CsMoO₃(IO₃) exhibits a forbidden gap of 3.1 eV.

For Y₂Mo₄O₁₅, the forbidden gap is 3.5 eV.

It takes approximately 3.61 eV to lift an electron across the forbidden gap of ScV0.4P0.6O4.

Bi₂Fe₄O₉ is a semiconductor. Its forbidden gap is 2.1 eV.

For Gd₄O₄Se₃, the forbidden gap is 1.46 eV.

C₄H₈N₂O₃ exhibits a forbidden gap of 4.95 eV.

Pb₃MgNb₂O₉ possesses a forbidden gap of 3.41 eV.

Ti0.9375V0.0625O2 has a 2.91 eV forbidden gap.

Another example is Zn₃Pb₃TeV₂O₁₄, with a forbidden gap of 3.68 eV.

CoTiO₃ is a semiconductor with a forbidden gap of about 2.25 eV.